The bandgap of UIrGa is 0 eV, as it is metallic.

The conduction band of Ga0.938In0.062As0.059Sb0.941 lies about 0.64 eV above its valence band.